Some typical values of the gap are 2.82 eV for Ca4Bi6O13, 2.0 eV for CaNbO2N, 4.1 eV for CaTe and 5.16 eV for Ca5(PO4)2(SiO4).